What is the band gap of SrPbO₃? It is about 1.76 eV.

SrIn₂O₄ is a wide-gap material with a band gap of approximately 3.6 eV.

SrPb₃ is a metal, with no band gap.

For Sr₂YTaO₆, the band gap is approximately 4.7 eV.

The valence and conduction bands of SrGeOS₂ are separated by 3.9 eV.

Consider Sr₂IrO₄, which has a band gap of about 0.62 eV.

Sr2Ni0.2Zn0.8TeO6 has a wider band gap (4.05 eV) than Ba1.25Sr0.75ZnWO6 (3.34 eV).

Sr₂MnGe₂O₇ is known to have a band gap of about 3.5 eV.

What is the band gap of SrZn₂P₂? It is 1.7 eV.